Cu2.10Zn1.02Ge0.77Si0.20Se4 is a semiconductor whose energy gap is 1.41 eV. With an energy gap of 3.63 eV, SrZnGeS4 is a wide-gap material. The energy gap in Cu1.97Zn0.98Ge0.09Si0.93Se4 amounts to approximately 2.04 eV. The energy gap in Zn(OH)F amounts to about 3.6 eV.